Experimental results

| formula | value [K per at.% C], experimental |
|---|---|
| Ni (Fm-3m): Approximate decrease in the ferromagnetic Curie temperature of fcc Ni per at.% of dissolved carbon, up to 1.5 at.% C; positive means the Curie temperature falls. Dissolved carbon is interstitial, not on Ni sites | 30 |